Cs2LiVO4
Band gap: 3.7 eV

LiCaAlF6
Band gap: 12.65 eV

Li0.016Ni0.984O
Band gap: 3.85 eV

Li2ZnGeSe4
Band gap: 2.5 eV

Li2In2SiSe6
Band gap: 2.54 eV

Li2HgSnSe4
Band gap: 1.93 eV